{"formula": "Al2O3 (R-3c, alpha (corundum), in the basal plane, 300 K)", "source": "measured", "electronic permittivity": 3.068}
{"formula": "Zn(GaO2)2 (Fd-3m)", "source": "measured", "electronic permittivity": 3.78}
{"formula": "B (R-3m)", "source": "measured", "electronic permittivity": 6.5}
{"formula": "Bi0.3Y0.7VO4 (I41/amd)", "source": "measured", "electronic permittivity": 4.41}
{"formula": "SnO2 (P42/mnm)", "source": "measured", "electronic permittivity": 4.05}
{"formula": "SnSe2 (P-3m1, along c)", "source": "measured", "electronic permittivity": 9.4}
{"formula": "RbF (Fm-3m)", "source": "measured", "electronic permittivity": 1.96}
{"formula": "Sr2VO4 (I4/mmm, polycrystal, 280 K)", "source": "measured", "electronic permittivity": 5.83}
{"formula": "CuI (F-43m)", "source": "measured", "electronic permittivity": 4.84}
{"formula": "TlCl (Pm-3m, 293 K)", "source": "measured", "electronic permittivity": 4.76}
{"formula": "VO2 (P21/c, 295 K)", "source": "measured", "electronic permittivity": 12}
{"formula": "CuAlSe2 (I-42d, in the basal plane)", "source": "measured", "electronic permittivity": 6}